Band gap
- MgY2S4: 2.38 eV
- LiMgP0.83V0.17O4: 3.9 eV
- Ca0.999Eu0.001MgSi2O6: 7.9 eV
- MgAlB4: 0 eV
- MgZn: 0 eV
- Mg10Ir19B16: 0 eV